Some typical values of the band gap are 0 eV for Ru2YZn20, 3.03 eV for Bi2ZnOB2O6, 4.31 eV for Sr2ZnGe2O7 and 2.49 eV for Zn0.83Cd0.17Se.